What is the energy gap of LaCu6? It has none, as it is a metal.

Take the energy gap of Cu0.11Li0.89GaO2 to be around 3.0 eV.

For CuGa0.75In0.25Se2, the energy gap is around 1.46 eV.

For Cu2Ga4Te7, the energy gap is 1.04 eV.